Sr0.93La0.07TiO3 is known to have a band gap of 3.15 eV.

Pb0.67La0.22TiO3 has a wider band gap (3.26 eV) than barium titanium selenide (0.2 eV).

Fe₁₀Ti₁₀O₃₅ possesses a band gap of 2.5 eV.